For Na₂Ga₂GeS₆, E_g = 3.29 eV.

Sodium bromate (NaBrO₃) has a band gap of about 4.85 eV.

For Na₂H₃C₃N₃O₄, the band gap is about 5.06 eV.

The band gap in NaSnAs amounts to about 0.65 eV.

It takes around 1.37 eV to lift an electron across the band gap of Na₃InP₂.

Sodium fluoride (NaF) is an insulator with a band gap of 11.5 eV.

NaLiZnS₂ has a band gap of 3.41 eV.

Na₂GeSe₃ is known to have a band gap of around 2.6 eV.

The band gap of Na₃In₂P₃ is approximately 1.27 eV.

The conduction band of sodium metatantalate (NaTaO₃) lies about 4.0 eV above its valence band.